{"formula": "Tm2O3 (Ia-3, 298 K)", "source": "measured", "standard entropy [J/(mol K)]": 139.8}
{"formula": "MnO2.01H0.02 (P42/mnm, 298.15 K)", "source": "measured", "standard entropy [J/(mol K)]": 52.48}
{"formula": "GaTe (C2/m, 298 K)", "source": "measured", "standard entropy [J/(mol K)]": 80.7}
{"formula": "CsCl (Pm-3m, 298.15 K)", "source": "measured", "standard entropy [J/(mol K)]": 101}
{"formula": "ZnCO3 (R-3c, 298.15 K)", "source": "measured", "standard entropy [J/(mol K)]": 82.4}
{"formula": "CsBrO3 (R3m, 298.15 K)", "source": "measured", "standard entropy [J/(mol K)]": 163.6}
{"formula": "GdFe2 (Fd-3m, 298 K)", "source": "measured", "standard entropy [J/(mol K)]": 115.6}
{"formula": "Co (P63/mmc, 298.15 K)", "source": "measured", "standard entropy [J/(mol K)]": 30}
{"formula": "TbTe (Fm-3m, powder, 298 K)", "source": "measured", "standard entropy [J/(mol K)]": 109.9}
{"formula": "TiZn2O4 (Fd-3m, 298.15 K)", "source": "measured", "standard entropy [J/(mol K)]": 143.1}
{"formula": "CuSbSe2 (Pnma, give or take 2, at 298 K, from electromotive force measurements)", "source": "measured", "standard entropy [J/(mol K)]": 173}
{"formula": "FeCO3 (R-3c, powder, calcite type, 298 K)", "source": "measured", "standard entropy [J/(mol K)]": 95.45}
{"formula": "TiO2 (I41/amd, anatase, 298 K)", "source": "measured", "standard entropy [J/(mol K)]": 49.8}
{"formula": "CaSiO3 (C2/c, 298.15 K)", "source": "measured", "standard entropy [J/(mol K)]": 87.2}
{"formula": "C (Fd-3m, 298.15 K)", "source": "measured", "standard entropy [J/(mol K)]": 2.38}
{"formula": "Rb2SnCl6 (Fm-3m, 298.15 K)", "source": "measured", "standard entropy [J/(mol K)]": 377.6}
{"formula": "MnSiO3 (P-1, rhodonite (triclinic pyroxenoid), 298 K)", "source": "measured", "standard entropy [J/(mol K)]": 100}
{"formula": "Sr2NiMoO6 (I4/m, 298.15 K)", "source": "measured", "standard entropy [J/(mol K)]": 231.3}
{"formula": "BeAl2O4 (Pnma, chrysoberyl, 298.15 K)", "source": "measured", "standard entropy [J/(mol K)]": 66.3}
{"formula": "CeS (Fm-3m, 298.15 K)", "source": "measured", "standard entropy [J/(mol K)]": 78.2}
{"formula": "BiTeCl (P63mc, 298 K)", "source": "measured", "standard entropy [J/(mol K)]": 143.9}
{"formula": "K2ReCl6 (Fm-3m, 298 K)", "source": "measured", "standard entropy [J/(mol K)]": 372}
{"formula": "ZnO (P63mc, 298.15 K)", "source": "measured", "standard entropy [J/(mol K)]": 43.16}
{"formula": "Ni3S2 (R32, 298.15 K)", "source": "measured", "standard entropy [J/(mol K)]": 133.2}
{"formula": "RbI3 (Pnma, 298.15 K)", "source": "measured", "standard entropy [J/(mol K)]": 225.5}
{"formula": "Bi2Te (P-3m1, powder, 298 K)", "source": "measured", "standard entropy [J/(mol K)]": 173}
{"formula": "ZrO2 (P21/c, 298.15 K)", "source": "measured", "standard entropy [J/(mol K)]": 50.4}
{"formula": "TbTe (Fm-3m, give or take 1.9, at 298 K, from electromotive forces of cells)", "source": "measured", "standard entropy [J/(mol K)]": 110}
{"formula": "BaMoO4 (I41/a, 298.15 K)", "source": "measured", "standard entropy [J/(mol K)]": 152.7}
{"formula": "PbSO4 (Pnma, 298.15 K)", "source": "measured", "standard entropy [J/(mol K)]": 148.5}
{"formula": "Ni3S2 (R32, 298.15 K)", "source": "measured", "standard entropy [J/(mol K)]": 133.8}
{"formula": "U3O8 (Amm2, 298.15 K)", "source": "measured", "standard entropy [J/(mol K)]": 282.6}